How wide is the band gap in SrS? It's 4.1 eV.

SrAlGe has a band gap of 0 eV. It is a metal.